| Compound | Bandgap (eV) |
|---|---|
| C16H22Br6F2N2Sn | 2.58 |
| CsPbBr0.6Cl2.4 | 2.79 |
| BiI0.3Br0.7 | 0.2 |
| Rb3Sb2Br9 | 2.48 |
| AgBr | 2.6 |
| LaBr3 | 5.3 |
| Cs2PdBr6 | 1.6 |
| CsSnIBr2 | 1.65 |
| BiOBr0.375I0.625 | 1.76 |
| Ce3Br(SiS4)2 | 2.82 |